With a forbidden gap of approximately 3.27 eV, Ba3Sc2Cu2S2O5 is a wide-gap material.

NpAl2 is a metal, with no forbidden gap.